With a bandgap of 4.68 eV, Zn₂GeO₄ is a wide-gap material.

The accepted value for the bandgap of K₂ZnTe₂ is 3.0 eV.

It takes about 2.78 eV to lift an electron across the bandgap of Zn0.24Ga0.76N0.76O0.24.

CsZn0.25W1.75O6 has a 3.5 eV bandgap.

Zn0.1Cd0.9Te0.1S0.9's bandgap is approximately 2.16 eV.

How wide is the bandgap in SmZnAsO? It's 1.9 eV.